Reported measurements

## GaSb (F-43m, nanostructure): Band gap of metastable wurtzite GaSb (nanowire shell), about 0.1 eV wider than the 0.75 eV measured in the same way on the zinc-blende GaSb segment of the same nanowire
Measured results
value: 0.84 eV

## TiN (Fm-3m, film): N 1s core-level binding energy of N atoms next to one Ti vacancy in Ti-deficient TiN1.18; lower than the 397.187 eV of N atoms with no neighbouring vacancy in the same film (a core level, not a band gap)
Measured results
value: 396.5 eV

## SbSeI (Pnma, powder): Band-gap bowing parameter b of Sb1-xBixSeI (Bi replacing Sb, not Se; x = 0 to 1), defined by Eg = linear interpolation - b x(1-x); positive means the gap lies below the straight line between SbSeI and BiSeI
Measured results
value: 0.6 eV

## CaF2 (Fm-3m): Activation energy of the electrical (ionic) conductivity of CaF2 crystals containing O2- impurity ions, in the middle temperature range; the same whether the oxygen came from moisture or from added CaO
Measured results
value: 0.64 eV